Measured properties

As measured, Ge0.57Ti0.43O2 (P42/mnm, rutile, 298 K) is found to have a unit cell of a = 4.493 Å, c = 2.912 Å.
PtO2F6 (Ia-3) was studied experimentally, and its unit cell equals a = 10.032 Å, 14.02 Å³ per atom.
As measured, H2CICl (Pna21, 180 K) is found to have a unit cell of a = 7.967 Å, b = 4.87 Å, c = 21.351 Å, 20.71 Å³ per atom.
ZrV2 (Fd-3m) was studied experimentally, and its unit cell equals a = 7.45 Å.
La2Ga12Pd (P4/nbm) was studied experimentally, and its unit cell equals a = 6.108 Å, c = 15.554 Å, 19.34 Å³ per atom.
CeSe2O8 (Pbca) was studied experimentally, and its unit cell equals a = 9.174 Å, b = 13.74 Å, c = 9.748 Å, 13.96 Å³ per atom.
As measured, Bi4Te3 (R-3m, powder) is found to have a unit cell of a = 4.444 Å.
LaS0.87Se0.13F (P4/nmm) was studied experimentally, and its unit cell equals a = 4.059 Å, c = 6.995 Å.
C37H20N9O (P-1, 293 K) was studied experimentally, and its unit cell equals a = 9.147 Å, b = 11.367 Å, c = 15.932 Å.
HfGa (Pbcm, polycrystal) was studied experimentally, and its unit cell equals a = 9.161 Å, b = 8.51 Å, c = 5.638 Å.
U0.95Th0.05O2 (Fm-3m, fluorite) was studied experimentally, and its unit cell equals a = 5.474 Å.
ZnRh (Pm-3m) was studied experimentally, and its unit cell equals a = 3.009 Å.